Take the band gap of BeTe to be 2.8 eV.

Sm2Te3 is a semiconductor. Its band gap is 0.7 eV.

Consider Sb1.97Cr0.03Te3, which has a band gap of 0.17 eV.

It takes approximately 0.7 eV to lift an electron across the band gap of Hg5In2Te8.